Experimental results

Experiment gives Si (Fd-3m, longitudinal) an electron mass of 0.92 m_e.

Experiments find that InSe (R3m, layered, in the basal plane, 4 K) has an electron mass of 0.124 m_e.

Experiments find that GaSb (F-43m) has an electron mass of 0.042 m_e.

Experiments find that CdSe (F-43m, film, 10.5 nm, 4.2 K) has an electron mass of 0.119 m_e.

Experiment gives Zn2SnO4 (Fd-3m) an electron mass of 0.15 m_e.

Experiment gives ZnS (P63mc) an electron mass of 0.28 m_e.

Experiment gives ZnO (P63mc) an electron mass of 0.3 m_e.

Experiment gives Ag2S (P21/c) an electron mass of 0.45 m_e.

Experiments find that CuInSe2 (I-42d, chalcopyrite) has an electron mass of 0.09 m_e.

Experiments find that PbTe (Fm-3m, transverse, 4 K) has an electron mass of 0.024 m_e.

Experiments find that Bi2TeO2 (I4/mmm, nanostructure, in the basal plane) has an electron mass of 0.1 m_e.

Experiment gives Bi2Te3 (R-3m, rhombohedral tetradymite, in the basal plane, 300 K) an electron mass of 0.25 m_e.